Table 4. Band-gap energy of some solids
Material	$E_g$ (eV)
Ni₂Mo₃O₈	1.7
YVO₃	1.7
PbSbO₂Br	2.67
Ba₂ZnCu₂(SeO)₂	2.22
BiOIO₃	3.2
PbBiO₂Br	2.47
Li₂O	8.0
Fe₂B₂O₅	3.6
Li₂O₂	3.0
Sb₄Cl₂O₅	3.4